Experimental results

CsCSN (Pnma) | experimental | unit cell a = 7.978 Å, b = 6.332 Å, c = 8.332 Å, 26.31 Å³ per atom
Y3Co2 (Pnnm) | experimental | unit cell a = 9.389 Å, b = 12.248 Å, c = 3.975 Å, 22.86 Å³ per atom
LiCr0.1Mn1.9O4 (Fd-3m) | experimental | unit cell a = 8.228 Å
AgH5C4N2 (P21/c, 293 K) | experimental | unit cell 9.29 Å³ per atom
C9H7S7 (P-1, 123 K) | experimental | unit cell 13.73 Å³ per atom
RhTaO4 (P42/mnm) | experimental | unit cell c = 3.03 Å
V2CuH8C2N2O6 (P21/c, 296 K) | experimental | unit cell 9.81 Å³ per atom
CaCu2Sn2 (C2/m) | experimental | unit cell a = 10.943 Å, b = 4.222 Å, c = 4.834 Å
NbC (Fm-3m) | experimental | unit cell a = 4.469 Å, 11.16 Å³ per atom
MgH2SO5 (C2/c) | experimental | unit cell 9.88 Å³ per atom
Li3GaF6 (C2/c, 293 K) | experimental | unit cell 10.22 Å³ per atom
CuHgC4S4N4 (Pbcn) | experimental | unit cell a = 9.03 Å, b = 7.68 Å, c = 15.15 Å, 18.76 Å³ per atom
YGa2 (P6/mmm, polycrystal) | experimental | unit cell a = 4.197 Å, c = 4.094 Å
MgGeO3 (Pbca, powder, orthopyroxene, 40 K) | experimental | unit cell a = 18.797 Å, b = 8.944 Å, c = 5.338 Å
Ir0.70Re0.30 (Fm-3m) | experimental | unit cell a = 3.846 Å
Hf6Pd1.37Al5.63 (R-3m, W6Fe7 type, rhombohedral, hexagonal setting) | experimental | unit cell a = 5.305 Å, c = 29.042 Å